Lanthanum tungsten nitride has a 1.2 eV band gap.

Take the band gap of disilver tungstate (Ag2WO4) to be approximately 3.21 eV.